Band gap
- RbPb₂Nb₃O₁₀: 2.6 eV
- PbO₂: 1.7 eV
- TlPb2Br0.5I4.5: 2.39 eV
- Ga₄Pb₄GeS₁₂: 2.35 eV